The valence and conduction bands of YPO4 are separated by 8.1 eV.

How wide is the bandgap in As0.41P0.59? It's 0.19 eV.

The valence and conduction bands of Eu3In2P4 are separated by 0.5 eV.

The bandgap of KPAuSe3 is about 1.93 eV.